The bandgap is 0 eV for Ir2Sc, 3.49 eV for scandium orthovanadate (ScVO4), 0 eV for Rh4Sc5Si10, 1.2 eV for NaScTe2, 3.5 eV for scandium tribromide, 0 eV for ScCu, 2.8 eV for Ba3Sc1.5In0.5O5Cu2S2, 2.13 eV for scandium(III) selenide, 2.3 eV for Mg(ScSe2)2 and 0 eV for PtSc.